Some typical values of the band gap are 1.39 eV for Ag₈GeS₆ and 0 eV for Ag.